Experimental results

| compound | value [mol%], measured |
|---|---|
| SiO2 (P3221): Solubility limit of Ge on the Si sites of bulk quartz at 1200 degC and 1 GPa: at most about 40 mol% Ge dissolves | 40 |
| GeTe (R3m): Solubility limit of GaTe in GeTe, that is the largest percentage of Ge that Ga replaces in the solid solution (temperature not stated) | 5 |
| LaTaO4 (P21/c, powder): Approximate solubility limit of Y on the La site of monoclinic LaTaO4 made at 1673 K, above which the cell volume stops changing and YTaO4 separates | 10 |